{"formula": "As2O3 (P21/c, 100 K)", "source": "lab-measured", "unit cell": "16.2 Å³ per atom"}
{"formula": "Fe2.87GeTe2 (P63/mmc, 295 K)", "source": "lab-measured", "unit cell": "a = 3.98 Å, c = 16.37 Å"}
{"formula": "CuH4C5BrNCl (P21/c, 298 K)", "source": "lab-measured", "unit cell": "13.6 Å³ per atom"}
{"formula": "CsAg5Se3 (P42/mnm)", "source": "lab-measured", "unit cell": "a = 14.08 Å, c = 4.41 Å, 24.3 Å³ per atom"}
{"formula": "ZnH2O2 (P212121, 298 K)", "source": "lab-measured", "unit cell": "a = 4.91 Å, b = 5.15 Å, c = 8.49 Å, 10.7 Å³ per atom"}
{"formula": "BaHoFe2O5 (P4/mmm)", "source": "lab-measured", "unit cell": "a = 3.93 Å, c = 7.56 Å, 12.9 Å³ per atom"}
{"formula": "TmCuMg2 (Pmma, polycrystal)", "source": "lab-measured", "unit cell": "a = 13.45 Å, b = 3.7 Å, c = 13.78 Å"}
{"formula": "Bi0.8Sb1.2S3 (Pnma)", "source": "lab-measured", "unit cell": "b = 3.88 Å"}
{"formula": "NaPrTiO4 (P4/nmm)", "source": "lab-measured", "unit cell": "a = 3.77 Å, c = 12.94 Å"}
{"formula": "Al3P3H9C3NO14 (Cc)", "source": "lab-measured", "unit cell": "10.5 Å³ per atom"}
{"formula": "C2O3F2 (P212121)", "source": "lab-measured", "unit cell": "a = 6.53 Å, b = 7.03 Å, c = 16.19 Å, 13.3 Å³ per atom"}
{"formula": "VCrMoO7 (P-1, powder)", "source": "lab-measured", "unit cell": "a = 5.53 Å, b = 6.58 Å, c = 7.86 Å"}